LiCu₃TiS₄
Bandgap: 2.23 eV

Cu₂FeSnS₄
Bandgap: 1.5 eV

KAgTeS₃
Bandgap: 2.4 eV

K₂TiCu₂S₄
Bandgap: 2.04 eV

Hf₂Se₃S
Bandgap: 1.35 eV

Cs₂SnS₁₄
Bandgap: 2.44 eV

Co₃Sn₂S₂
Bandgap: 0 eV

SnS1.25Se0.75
Bandgap: 1.71 eV

SbI₃(S₈)₃
Bandgap: 2.52 eV

BaGa₂GeS₆
Bandgap: 3.26 eV